Ni₂SnU₂ is metallic, so its band gap is 0 eV.

Ni₅Zr is a metal, with no band gap.

It takes 0.15 eV to lift an electron across the band gap of HoNi0.92Sb.

ZrNi₂Ga is a metallic conductor, and has no band gap.

Another example is nickel aluminum oxide (NiAl₂O₄), with a band gap of around 3.34 eV.

LaNiSn has a band gap of 0 eV. It is a metal.

The band gap of dysprosium nickel borocarbide is 0 eV, as it is metallic.

Nb₄NiSi has a band gap of 0 eV. It is a metal.

For DyNiSb, Eg = 0.13 eV.

What is the band gap of ThNi₅? It has none, as it is a metal.